Strontium magnesium molybdate (Sr₂MgMoO₆)'s bandgap is 2.7 eV. Sr₂V₂Se₃O₁₃ has a wider bandgap (2.96 eV) than dicalcium cuprate (1.7 eV). How wide is the bandgap in LiMgVO₄? It's 3.43 eV. AgScO₂'s bandgap is approximately 3.8 eV. Take the bandgap of bismuth oxyfluoride to be about 3.6 eV.